[lab-measured] WS2 (P63/mmc, film, 3 layers): Shift of the A exciton energy of trilayer WS2 per 1% of biaxial in-plane tensile strain, from a linear fit up to 1.3% (negative means the energy falls under tension): value = -150 meV per % strain